Measured properties

Experiments find that C16H9F2IN (P21/c, 180 K) has a unit cell of 11.62 Å³ per atom.
Experiment gives C4H8O5N2 (P21/c, 100 K) a unit cell of 9.01 Å³ per atom.
Experiments find that InNi21B20 (Pm-3m, 293 K) has a unit cell of a = 7.173 Å, 8.79 Å³ per atom.
Experiment gives Ca2CrWO6 (P21/c, powder) a unit cell of b = 5.45 Å.